BiLa is metallic, so its gap is 0 eV. LaCl₃ has a 7.0 eV gap.